| Material | Band-gap energy (eV) |
|---|---|
| Cu2PbO2 | 1.7 |
| TlPb2Br0.5I4.5 | 2.39 |
| Pb5S2I6 | 1.8 |
| Pb2Pd(SeO3)2Cl2 | 1.96 |